RhZr2 is a metal (Eg = 0 eV).

The band gap in RhTeCl amounts to approximately 0.7 eV.